Measured properties

formula & method & value [eV per unit Al fraction x] \\
\hline
ScN (Fm-3m, film): Slope of the direct zone-centre transition energy (not the smallest direct gap) of rock-salt Sc1-xAlxN with Al fraction x on the Sc site, for x = 0 to 0.2; positive means Al raises it, Eg(Gamma) = 3.80 + 1.45x eV & experiment & 1.45 \\
GaN (F-43m, film, 8 K): Rise of the band-edge photoluminescence energy of zinc-blende AlxGa1-xN with Al fraction x at 8 K: slope of a linear fit, 3.286 eV at x = 0, over layers with x from 0 to about 0.7, with no bowing seen (positive means Al widens the gap) & experiment & 1.987 \\
ScN (Fm-3m, film): Slope of the direct X-point gap of rock-salt Sc1-xAlxN with Al fraction x on the Sc site, for x = 0 to 0.2, after correction for the Moss-Burstein shift; positive means Al widens the gap, Eg(X) = 2.15 + 2.75x eV & experiment & 2.75 \\